E_g(potassium tetratitanate) = 3.54 eV.

TiRh has a bandgap of 0 eV. It is a metal.

Titanium(II) hydride is a metal, with no bandgap.

Zinc orthotitanate (Zn2TiO4) is a wide-gap material with a bandgap of 3.44 eV.

For Ti0.995Cu0.005O2, E_g = 3.17 eV.

Sr0.93La0.07TiO3's bandgap is around 3.15 eV.

Another example is Er2Ti2S2O5, with a bandgap of 1.94 eV.

The bandgap of Ti0.2Ta0.8S2 is 0 eV, as it is metallic.

Ti2AlC is metallic, so its bandgap is 0 eV.

ThSeO is a semiconductor whose bandgap is 1.65 eV.